Measured properties

| composition | value [at %], measured |
|---|---|
| CdAs2 (I4122, polycrystal): Upper limit on the solubility of Mn in solid CdAs2 coexisting with MnAs: the CdAs2 phase takes up no more than this much Mn (a bound, not a measured amount) | 1 |